Experimental results

LaNbO4 (I41/a, polycrystal, 96% dense): Mean linear thermal expansion coefficient of the tetragonal phase with 20% of Nb replaced by As, above its transition at 156 degC (measured up to 1000 degC) | experimental | value 8.2 1e-6 1/K
SiO2 (P41212, along a, 293 K): Linear thermal expansion coefficient along a at 20 °C of SiO2 in the α-quartz structure (P3221) instead of cristobalite (P41212). This is quartz's own coefficient, not a difference; positive = expands on heating | experimental | value 13.55 1e-6 1/K
GaAs (F-43m, film): Linear thermal expansion coefficient of AlxGa1-xAs at full replacement of Ga by Al (x = 1, AlAs), derived from epitaxial layers on GaAs with the GaAs coefficient taken as 5.73e-6 1/K, so Al lowers the expansion (temperature range not stated in the abstract) | experimental | value 4.1 1e-6 1/K
NiS (R3m): Linear thermal expansion coefficient of NiS in the NiAs-type (P63/mmc, alpha) structure, against 14.5e-6 1/K for R3m millerite (beta); no axis or temperature range stated | experimental | value 16.5 1e-6 1/K
Ti (P63/mmc, 1173 to 1273 K): Linear thermal expansion coefficient of Ti after the change from hcp to bcc (beta), over 900 to 1000 degC | experimental | value 13.8 1e-6 1/K
SiC (F-43m, 4-layer polytype, along c, 300 K): Linear thermal expansion coefficient along c at 300 K of SiC with hexagonal 4H (P63mc) instead of zinc-blende stacking (the hexagonal phase's own value, not a difference) | experimental | value 2.494 1e-6 1/K
Ti (P63/mmc, polycrystal, 300 K): Volume thermal expansion coefficient of Ti after the change from hcp to omega (P6/mmm), at 300 K and ambient pressure (hcp Ti of the same material: 24.67e-6 1/K) | experimental | value 25.09 1e-6 1/K
Ti (P63/mmc, 300 K): Approximate volumetric thermal expansion coefficient of omega-Ti (P6/mmm, formed from hcp Ti) at 300 K while held under a pressure of 8.1 GPa, not at ambient pressure | experimental | value 14.8 1e-6 1/K